TaCuS3 has a band gap of about 1.24 eV.

The band gap of Ta2NiS5 (0.27 eV) is narrower than that of Cu3TaS4 (2.75 eV).

CsNdTa2O7 is a wide-gap material. Its band gap is 4.4 eV.